Experiments find that LiF (Fm-3m, with the zero-point energy taken out) has a cohesive energy of 4.46 eV per atom.
Experiments find that Ge (Fd-3m, with the zero-point energy taken out) has a cohesive energy of 3.89 eV per atom.
Experiments find that Al (Fm-3m, with the zero-point energy taken out) has a cohesive energy of 3.43 eV per atom.
Experiment gives Ca (Fm-3m, with the zero-point energy taken out) a cohesive energy of 1.87 eV per atom.
Experiment gives AlAs (F-43m, with the zero-point energy taken out) a cohesive energy of 3.82 eV per atom.
Experiment gives Sr (Fm-3m, with the zero-point energy taken out) a cohesive energy of 1.73 eV per atom.
Experiments find that Si (Fd-3m, with the zero-point energy taken out) has a cohesive energy of 4.68 eV per atom.
Experiments find that Li (Im-3m, with the zero-point energy taken out) has a cohesive energy of 1.67 eV per atom.